Experimental results

Fe4MnGe3 (P63/mmc) was studied experimentally, and its unit cell equals a = 4.022 Å, c = 5.063 Å.
TlReO4 (P21/c) was studied experimentally, and its unit cell equals 18.22 Å³ per atom.
H10C4BrNO (P21/c, 173 K) was studied experimentally, and its unit cell equals 9.24 Å³ per atom.
SrV4O9 (P4/n) was studied experimentally, and its unit cell equals a = 8.379 Å, c = 5.259 Å, 13.19 Å³ per atom.
ThCu2 (P6/mmm) was studied experimentally, and its unit cell equals a = 4.37 Å, c = 3.45 Å, 19.02 Å³ per atom.
As measured, Mn5Ge3 (P63/mcm, powder, 295 K) is found to have a unit cell of a = 7.197 Å, c = 5.033 Å.
BaSeO4 (Pnma, 293 K) was studied experimentally, and its unit cell equals a = 8.993 Å, b = 5.675 Å, c = 7.349 Å, 15.63 Å³ per atom.
LiMgN (Fm-3m) was studied experimentally, and its unit cell equals a = 4.955 Å.
As measured, Ti0.87Ta0.13 (P6/mmm) is found to have a unit cell of a = 4.622 Å, c = 2.838 Å.
As measured, H8C4NCl3O (Cc, 185 K) is found to have a unit cell of 12.95 Å³ per atom.
Hf4.1Fe0.9P (P4/mcc) was studied experimentally, and its unit cell equals c = 5.246 Å.
As measured, TiHg (P4/mmm) is found to have a unit cell of a = 3.009 Å, c = 4.041 Å, 18.29 Å³ per atom.
Sb3Cl3F16 (C2/c, 130 K) was studied experimentally, and its unit cell equals 17.14 Å³ per atom.
CeB2Rh3 (P6/mmm) was studied experimentally, and its unit cell equals a = 5.469 Å, c = 3.09 Å, 13.34 Å³ per atom.
LaPd2B2C (I4/mmm, polycrystal) was studied experimentally, and its unit cell equals a = 3.95 Å, c = 10.24 Å.
As measured, Sn(SeO3)2 (Pa-3) is found to have a unit cell of a = 8.172 Å.
As measured, Co1.25FeTi0.75Al (Fm-3m) is found to have a unit cell of a = 5.824 Å.
Ti5Sn2Al (I4/mcm, powder, tetragonal W5Si3-type, 300 K) was studied experimentally, and its unit cell equals c = 5.262 Å.
As measured, Sr0.9Na0.05La0.05TiO3 (Pm-3m) is found to have a unit cell of a = 3.904 Å.
CeAlH6 (R-3m, powder) was studied experimentally, and its unit cell equals a = 6.464 Å, c = 6.261 Å.
As measured, Fe3C (Pnma, 20 K) is found to have a unit cell of a = 5.085 Å, b = 6.736 Å, c = 4.514 Å, 9.66 Å³ per atom.
As measured, Ce3FeGaS7 (P63, powder) is found to have a unit cell of c = 6.018 Å.
As measured, NaTa3N5 (Cmcm) is found to have a unit cell of a = 3.995 Å, b = 10.197 Å, c = 10.331 Å, 11.69 Å³ per atom.
Bi1.6Sb0.4S3 (Pnma) was studied experimentally, and its unit cell equals c = 11.185 Å.
As measured, SmV2IO9 (Pbcm, 100 K) is found to have a unit cell of a = 6.944 Å, b = 14.303 Å, c = 7.188 Å, 13.73 Å³ per atom.
Ba0.79K0.21Fe2As2 (Fmmm, 1.7 K) was studied experimentally, and its unit cell equals a = 5.575 Å, b = 5.546 Å, c = 13.075 Å.
W6CCl18 (P-62c) was studied experimentally, and its unit cell equals a = 8.923 Å, c = 17.503 Å, 24.14 Å³ per atom.
NaCeGa4Se8 (Fddd, 293 K) was studied experimentally, and its unit cell equals a = 12.713 Å, b = 21.138 Å, c = 21.142 Å, 25.36 Å³ per atom.
CsPbF3 (Pm-3m) was studied experimentally, and its unit cell equals a = 4.8 Å.
As measured, BaAl4 (I4/mmm, body-centred tetragonal BaAl4 type) is found to have a unit cell of a = 4.566 Å, c = 11.278 Å.
As measured, C2H2ON4 (P21/c, 153 K) is found to have a unit cell of 10.03 Å³ per atom.
As measured, Lu2BiO2 (I4/mmm, powder) is found to have a unit cell of c = 13.06 Å.